For Na2Ga2SnS6, E_g = 2.29 eV. The valence and conduction bands of Cs2NaScI6 are separated by 3.1 eV. The accepted value for the band gap of trisodium antimonide is 1.1 eV. Consider NaZrCuSe3, which has a band gap of about 1.0 eV.